| Compound | Band gap (eV) |
|---|---|
| Ga0.2In1.8Se3 | 1.98 |
| indium(III) telluride | 1.0 |
| Ba2InSbSe5 | 1.92 |
| Al0.25Ga0.25In0.5P | 2.25 |
| NaInSnS4 | 2.4 |
| LaIn4Au2 | 0 |